| formula | unit cell, measured |
|---|---|
| Bi2YbO4Cu2Se2 (I4/mmm, powder, 295 K) | a = 3.844 Å, c = 24.424 Å |
| ZrBRh3 (Pm-3m, polycrystal) | a = 4.094 Å |
| Ba3(ZnAs2)2 (C2/m) | a = 16.916 Å, b = 4.497 Å, c = 7.225 Å |
| Mg0.301Fe0.758Al1.941O4 (Fd-3m, 296 K) | a = 8.141 Å |
| Na4Zr2Si3O12 (R-3c) | a = 9.186 Å, c = 22.181 Å, 12.87 Å³ per atom |
| Cr2F5 (C2/c) | 12.85 Å³ per atom |
| Co2MnSi (Fm-3m, powder, L2_1 Heusler) | a = 5.64 Å |
| PH12C6N3 (R3m) | a = 9.618 Å, c = 7.005 Å, 8.50 Å³ per atom |
| Li3N (P6/mmm, hexagonal alpha-Li3N) | a = 3.652 Å, c = 3.87 Å |
| CsLaZnTe3 (Cmcm, 153 K) | a = 4.536 Å, b = 16.62 Å, c = 12.085 Å, 37.97 Å³ per atom |
| NaB5H5 (P21/c, 295 K) | 10.30 Å³ per atom |
| Cs2WO1.1Cl4.9 (Fm-3m) | a = 10.23 Å |